rhodium monophosphide
Bandgap: 0 eV

EuRhIn
Bandgap: 0 eV